Barium titanium trisulfide has a 0.3 eV band gap.

Ti3GeC2 is a metal, with no band gap.

Another example is SrTiN2, with a band gap of 1.63 eV.

How wide is the band gap in Fe10Ti10O35? It's 2.5 eV.

Take the band gap of Ba0.6Sr0.4TiO3 to be around 3.1 eV.

TiO2 (rutile) is a semiconductor with a band gap of 3.0 eV.